Cu2ZnSn0.3Ge0.7S4's forbidden gap is approximately 1.98 eV.

SnP₂S₆ is a semiconductor with a forbidden gap of 2.3 eV.